How wide is the energy gap in CuGaS1.5Se0.5? It's 2.29 eV. The energy gap in HfS1.6Se0.4 amounts to approximately 1.73 eV. The valence and conduction bands of SnSe0.87S0.1I0.03 are separated by 0.93 eV. The accepted value for the energy gap of Tl3SbS3 is approximately 1.8 eV.